Experimental results

compound	value (measured) [kcal/mol]
HBO2 (Pnma, orthorhombic (III) to monoclinic (II), 293.15 K): HBO2(c,III) -> HBO2(c,II), earlier calorimetry	-1.29
InP (F-43m): Interaction parameter Omega of the InP-GaP solid solution at x = 0.5, with mixing enthalpy = Omega x(1-x) per mole of cation-anion pairs (positive means endothermic); indirect, from measured liquidus and solidus lines, first of four quoted determinations	3.4
Ta (Im-3m): Activation energy for diffusion (jump barrier) of an interstitial C atom in bcc Ta	39.6
CuI (P-3m1, polycrystal, 643 K): Enthalpy of transition from zinc-blende CuI to the hexagonal (P-3m1) beta phase at 643 K and ambient pressure, H(beta) minus H(zinc blende) per mole of CuI; positive means zinc blende is lower. Isothermal step only, without the anomalous heat capacity below the transition	0.74
InAs (F-43m): Regular-solution interaction parameter Omega of zinc-blende (In,Ga)As, where the mixing enthalpy from InAs and GaAs per mole of formula units is Omega x(1-x) at Ga fraction x; positive means mixing is endothermic. Indirect estimate from the measured phase diagram, the middle of three quoted	2